compound, source, heat of fusion [kJ/mol]
"CaTiSiO5 (C2/c, at 1,656 K, by drop and solution calorimetry)", experimental, 139